The band gap of Nb₅OPt₃ is 0 eV, as it is metallic.

Pt₃Th₇ has a band gap of 0 eV. It is a metal.

UPt₅ is metallic, so its band gap is 0 eV.

AlPt is a metal, with no band gap.